RbP(HO2)2 (P21/m, powder): Temperature of the order-disorder (superprotonic) transition from monoclinic P21/m to cubic on heating, with all Rb replaced by Cs (end member CsH2PO4) | measured | value 228 °C
NaS (P63/mmc, powder): Temperature at ambient pressure above which alpha-Na2S2 (P-62m, three formula units per cell) gives way on heating to beta-Na2S2 (P63/mmc, two formula units per cell); a structural transition temperature, not an enthalpy | measured | value 170 °C
BaTiO3 (R3m): Ferroelectric Curie temperature with 9% of Ti replaced by Sn, where the transitions from the rhombohedral ground state to cubic merge into one dielectric anomaly (Curie point 130 °C undoped) | measured | value 57 °C
GeTe (R3m): Temperature of the polar rhombohedral (R3m, ferroelectric order) to cubic rocksalt transition in Ge0.75Sn0.25Te, with 25% of Ge replaced by Sn (±10 °C); Sn lowers it from about 400 °C in pure GeTe | measured | value 230 °C
W (Im-3m): Critical (upper) temperature of the miscibility gap in bcc W-Ti alloys: below it the solid solution separates into a Ti-rich bcc and a W-rich bcc phase (phase separation, not compound ordering) | measured | value 1250 °C
BaTiO3 (Pm-3m): Ferroelectric Curie temperature (cubic paraelectric to tetragonal ferroelectric) with 10% of the Ba in BaTiO3 replaced by Sr, down from 125 °C without Sr | measured | value 105 °C
SrTiO3 (Pm-3m): Ferroelectric ordering (Curie) temperature of SrTiO3 with 25% of the Sr replaced by Pb; cubic and paraelectric above it | measured | value -25 °C
ZnNi (P4/mmm): Peritectoid temperature (Ni) + β = NiZn in the Ni-Zn system: on heating above it, tetragonal NiZn (50.0 at.% Zn) gives way to the CsCl-type β phase plus Ni-rich fcc solid solution | measured | value 804 °C
SrTiO3 (Pm-3m): Ferroelectric ordering (Curie) temperature of SrTiO3 with 30% of the Sr replaced by Pb; cubic and paraelectric above it | measured | value 10 °C
CsP(HO2)2 (P21/m, powder): Temperature of the monoclinic-to-cubic superprotonic (order-disorder) transition of pure CsH2PO4, the x = 0 reference of the Cs1-xRbxH2PO4 series; it rises monotonically as Rb replaces Cs | measured | value 227.6 °C
CsCl (Pm-3m): Temperature of the transformation from the CsCl type (Pm-3m) to the rock-salt type (Fm-3m) with 60% CsBr in solid solution, where it meets the solidus. Br raises it from an onset of 471 °C on heating in pure CsCl | measured | value 610 °C
Zr (P63/mmc): Eutectoid temperature (±6 °C) of Zr-Zn: Zn lowers the temperature at which bcc beta-Zr appears beside hcp alpha-Zr from 863 °C in pure Zr down to this value, where the beta phase holds 13.5 at.% Zn | measured | value 718 °C
BaTiO3 (P4mm): Ferroelectric Curie temperature (tetragonal to cubic) of BaTiO3 with 45% of Ba replaced by Sr, down from 125 °C without Sr | measured | value -20 °C
BaTiO3 (P4mm): Ferroelectric Curie temperature (tetragonal to cubic) of BaTiO3 with 30% of Ba replaced by Sr, down from 125 °C without Sr | measured | value 35 °C